Some typical values of the band gap are 0 eV for Ta3Pt, 0 eV for Ti75Ta25, 4.61 eV for gallium tantalate (GaTaO4), 3.87 eV for LaTa3O9, 0 eV for FeTa3S6, 3.22 eV for cobalt tantalate, 1.92 eV for RbTaGeS5, 1.64 eV for TaIrGe, 2.7 eV for bismuth orthotantalate (BiTaO4) and 2.81 eV for Bi2InTaO7.